Band gap
- LuRu2: 0 eV
- Lu2CoGa8: 0 eV
- Mg2GeSe4: 2.02 eV
- MgEr2S4: 2.38 eV
- NbMg2: 0 eV
- Mg3Sb1.2Bi0.8: 0.24 eV
- Mg3P2: 1.6 eV
- MgF2: 12.2 eV
- LiMgP: 2.43 eV
- MgSiO3: 8.8 eV